La5Ti2AgS5O7
Band gap: 2.2 eV

TiSe2
Band gap: 0.08 eV

Ti2Co
Band gap: 0 eV

Cs2TiI6
Band gap: 1.02 eV

Ti3S
Band gap: 0 eV

Ti0.75Zr0.25
Band gap: 0 eV

TiN
Band gap: 0 eV

Ni0.3333TiS2
Band gap: 0 eV

Nb0.875Ti0.125
Band gap: 0 eV

CoTiO3
Band gap: 2.25 eV